Laboratory data

- Mg2Sn (Fm-3m): Hydrostatic pressure coefficient of the energy of the second conduction band of Mg2Sn (X1, 0.130 eV above the lowest at zero pressure) relative to the Γ15 valence band top, from a two-conduction-band least-squares fit to resistivity up to 29 kbar; negative means this separation shrinks under pressure: value (lab-measured) -0.9 1e-6 eV/bar